[experimental] Cu3SbSe4 (I-42m, polycrystal, 96.6% dense, elastic): Debye temperature = 238 K
[experimental] Au2Pb (Pbcn, from the low-temperature heat capacity, on a single crystal): Debye temperature = 140 K
[experimental] Ta4Pd3Te16 (C2/m, from the low-temperature heat capacity, on a dozen single crystals): Debye temperature = 159 K
[experimental] Zr2Rh (I4/mcm, calorimetric): Debye temperature = 188 K
[experimental] Mo (Im-3m, calorimetric): Debye temperature = 460 K
[experimental] LiPd2Ge (Fm-3m, from the heat capacity's T³ term, on a polycrystal): Debye temperature = 244 K
[experimental] La2C3 (I-43d, cubic Pu2C3 type, calorimetric): Debye temperature = 349 K
[experimental] SrCo2Al9 (P6/mmm, calorimetric): Debye temperature = 436 K
[experimental] Ta0.7V0.3 (Im-3m, calorimetric): Debye temperature = 256 K
[experimental] MgCNi3 (Pm-3m, calorimetric): Debye temperature = 284 K
[experimental] Kr (Fm-3m): Debye temperature = 72 K
[experimental] Fe0.712Ni0.288 (Fm-3m, elastic): Debye temperature = 435 K
[experimental] Zr2.025Ni2Sn0.975 (P42/mnm, 99.1% dense, calorimetric): Debye temperature = 357 K
[experimental] CuIr2Te3.85S0.15 (P-3m1, trigonal defected NiAs type, calorimetric): Debye temperature = 160 K
[experimental] Te (P3221, calorimetric): Debye temperature = 152 K
[experimental] GaAs (F-43m, calorimetric): Debye temperature = 345 K